Measured properties

| composition | bulk modulus [GPa], measured |
|---|---|
| Co (Fm-3m, 300 K) | 182 |
| Yb2Ti2O7 (Fd-3m) | 219 |
| Mo2C (Pbcn, by high-pressure x-ray diffraction) | 307 |
| CaMnO3 (Pnma, powder, orthorhombic perovskite, 300 K) | 195 |
| RuBr3 (R-3, powder, alpha, rhombohedral honeycomb layered, 300 K) | 19.8 |
| GaN (P63mc) | 202.4 |
| ThN (Fm-3m) | 175 |
| SrBrF (P4/nmm) | 52 |
| Fe7C3 (Pbca, orthorhombic, 300 K) | 165 |
| ZrMo2 (Fd-3m) | 200.4 |
| MgF2 (P42/mnm) | 105.1 |
| In2Mn2O7 (Fd-3m, powder) | 240 |
| Ca3Co2O6 (R-3c, powder, 295 K) | 154 |
| Cu (Fm-3m, powder, fcc) | 139 |
| YbO (Fm-3m, give or take 10, by x-ray diffraction under pressure) | 130 |
| EuPd3S4 (Pm-3, powder, cubic, charge-ordered NaPt3O4-derived, 300 K) | 103.5 |
| OsB (P-6m2, powder) | 431 |
| AlCo (Pm-3m) | 162 |
| MgH2SO5 (C2/c) | 48.1 |
| GdAlO3 (Pnma, orthorhombic perovskite) | 191 |
| Ca(HO)2 (P-3m1) | 32.2 |
| Mg1.81Fe0.19SiO4H0.024 (Imma, wadsleyite, 300 K) | 165 |
| Cr2CoO4 (Fd-3m, powder) | 209 |
| Pd (Fm-3m, 0 K) | 195.4 |